What is the band gap of GeFe2O4? It is approximately 2.3 eV. Eg(Fe1.4Ga0.6O3) = 2.46 eV. Fe5Si3 is a metal, with no band gap. CrFeAs is metallic, so its band gap is 0 eV. Iron(III) vanadate is a semiconductor with a band gap of about 2.1 eV. Another example is K0.8Fe1.6Se2, with a band gap of 0.5 eV. How wide is the band gap in Ba3Fe2O5Cu2S2? It's 1.03 eV. Iron tetraphosphide is a narrow-gap material whose band gap is about 0.32 eV. Triiron tetraselenide has a band gap of 0 eV. It is a metal. Eg(CeFe2Al10) = 0.06 eV.